LaIr5 is a metal ($E_g$ = 0 eV).

CaLa4Ti4O15 has a bandgap of 3.79 eV.